Measured properties

compound	unit cell (measured)
BaTiO3 (P4mm, powder, 295 K)	a = 3.993 Å, c = 4.037 Å
Cu4NiSi2S7 (C2)	b = 5.313 Å
Sr5Nb5O16 (Pmn21)	a = 3.992 Å, b = 32.476 Å, c = 5.677 Å, 14.15 Å³ per atom
BaSeO4 (Pnma, 293 K)	a = 8.993 Å, b = 5.675 Å, c = 7.349 Å, 15.63 Å³ per atom
Hg5In2Se8 (F-43m, powder)	a = 11.888 Å
C10H10Cl4N2Pt (C2/m, 173 K)	c = 6.655 Å
FeH4C2O6 (C2/c)	9.96 Å³ per atom
LaB6 (Pm-3m, powder, cubic hexaboride, 300 K)	a = 4.156 Å